Ag2SrGeS4
Band gap: 1.73 eV

Ag2BaSiSe4
Band gap: 1.83 eV

CuAgZnSnS4
Band gap: 1.4 eV

AgTlSe2
Band gap: 0.72 eV

Ag2Te
Band gap: 0.06 eV

Ag2GeS3
Band gap: 1.98 eV

Ba3In2Ag2Se2O5
Band gap: 1.44 eV

Cu0.2Ag0.8InTe2
Band gap: 0.93 eV

Ag3PS4
Band gap: 2.43 eV

Ba3Sc2Ag2Se2O5
Band gap: 2.58 eV